[measured] H13C5NO (P21/c, 205 K): unit cell = 8.20 Å³ per atom
[measured] Rb2ThF6 (P-62m): unit cell = a = 6.85 Å, c = 3.83 Å, 17.29 Å³ per atom
[measured] YB2C2 (P4/mbm, powder): unit cell = a = 5.351 Å, c = 3.561 Å
[measured] C26H16S2 (P2/c, 173 K): unit cell = a = 18.924 Å, b = 6.293 Å, c = 7.916 Å
[measured] Ho4O4Se3 (Cmcm, powder, 295 K): unit cell = a = 3.807 Å
[measured] Li2WO4 (C2/c): unit cell = 10.36 Å³ per atom
[measured] FeH12C2N2Cl3O6 (P21/m, 293 K): unit cell = 10.74 Å³ per atom
[measured] YIr2 (Fd-3m): unit cell = a = 7.5 Å, 17.58 Å³ per atom
[measured] Tb3NiGaS7 (P63, powder): unit cell = a = 9.567 Å
[measured] Ba3Cd2As4 (C2/m, 296 K): unit cell = 29.56 Å³ per atom
[measured] IrGa2.92Zn0.08 (P42/mnm): unit cell = a = 6.473 Å, c = 6.579 Å
[measured] NdAuAl4Ge2 (R-3m, rhombohedral, triangular Nd layers, hexagonal setting): unit cell = a = 4.226 Å, c = 31.359 Å